composition & method & value [cm-1] \\
\hline
AlAs (F-43m, film): Frequency of the localized vibrational mode of a carbon acceptor on the As site in heavily carbon-doped AlAs, from Raman scattering & experiment & 634 \\
Ga2O3 (R-3c, film): Frequency of the lower A2u infrared TO phonon of corundum Ga2O3 with 15% of Ga replaced by Al; up from 271.5 cm-1 with no Al & experiment & 280 \\